compound & method & refractive index \\
\hline
Sr2Nb2O7 (Cmc21, film, 60 nm, at 589.3 nm) & experiment & 2.1 \\
CsBr (Pm-3m, at 589.3 nm) & experiment & 1.6984 \\
Na0.976Mn0.987Fe0.032Al0.004Ti0.001Mg0.001Si1.987O6 (C2/c, at 589 nm, greatest principal value) & experiment & 1.87 \\
Tl3AsS4 (Pnma, at 632.8 nm, middle principal value) & experiment & 2.825 \\
BaB4O7 (P21/c, powder, at 589 nm, least principal value) & experiment & 1.594 \\
Mg7Si3O12F2 (Pnma, powder, at 589 nm, least principal value) & experiment & 1.598 \\
Rb2Cd2S3O12 (P213, powder, at 589 nm) & experiment & 1.59 \\
Te (P3121, at 10000 nm, along c, 295 K) & experiment & 6.246 \\
KFeSi3O8 (P-1, at 589 nm, least principal value) & experiment & 1.585 \\
RbTiPO5 (Pna21, at 632.8 nm, greatest principal value) & experiment & 1.8889 \\
Sr0.68Ca0.32SiO3 (C2/c, at 589 nm, greatest principal value) & experiment & 1.642 \\
CaSi2(BO4)2 (Pnma, at 589 nm, greatest principal value) & experiment & 1.637 \\
SrTiO3 (Pm-3m, at 2000 nm) & experiment & 2.264 \\
Li2H2SO5 (P21, at 589 nm, greatest principal value) & experiment & 1.488 \\
BO3H3 (P-1, at 589 nm, least principal value) & experiment & 1.34 \\
NH4Cl (Pm-3m, at 589 nm) & experiment & 1.641 \\